Zr₂Al is a metal (Eg = 0 eV).

It takes 1.1 eV to lift an electron across the band gap of ZrSe₃.

For ZrSe₂, Eg = 1.2 eV.

BaHf0.365Zr0.635S3 is a semiconductor with a band gap of 1.89 eV.

IrSiZr is a metallic conductor, and has no band gap.

BaHf0.64Zr0.36S3 is a semiconductor. Its band gap is 1.96 eV.